By experiment, one obtains for Y5Si3 (P63/mcm) a unit cell of a = 8.403 Å, c = 6.303 Å.
By experiment, one obtains for IrF6 (Pnma) a unit cell of a = 9.411 Å, b = 8.547 Å, c = 4.952 Å, 14.22 Å³ per atom.